## CoH10C4O6 (P21/c, 173 K)
Measured results
unit cell: 8.95 Å³ per atom

## CePO4 (P21/c)
Measured results
unit cell: b = 7.016 Å

## TiSe2 (P-3m1, 1T, normal (high-temperature) phase)
Measured results
unit cell: a = 3.527 Å, c = 5.994 Å

## CaSiO3 (P21/c)
Measured results
unit cell: 13.25 Å³ per atom

## C10H7IN2O (P-1, 293 K)
Measured results
unit cell: 12.40 Å³ per atom

## H8C2SeN4O4 (P-1, 293 K)
Measured results
unit cell: 9.86 Å³ per atom

## LuIO (P4/nmm)
Measured results
unit cell: c = 9.179 Å

## Mn4N (Pm-3m, 295 K)
Measured results
unit cell: a = 3.872 Å

## EuC6O10 (Pc, 173 K)
Measured results
unit cell: 14.55 Å³ per atom

## Ca(BH4)2 (P42/m, powder)
Measured results
unit cell: a = 6.88 Å, c = 4.32 Å

## Sc2O3 (Ia-3)
Measured results
unit cell: a = 9.854 Å, 11.96 Å³ per atom

## Ga9Rh2 (Pc)
Measured results
unit cell: c = 8.785 Å

## CaZnAsHO5 (P212121)
Measured results
unit cell: a = 5.934 Å, b = 7.509 Å, c = 9.044 Å, 11.19 Å³ per atom

## Na2Ge2Se5 (Cmcm)
Measured results
unit cell: a = 13.507 Å, b = 13.363 Å, c = 11.034 Å, 27.66 Å³ per atom

## GdSn3 (Pm-3m)
Measured results
unit cell: a = 4.678 Å

## KP5Pb2O15 (Pc, 296 K)
Measured results
unit cell: 14.07 Å³ per atom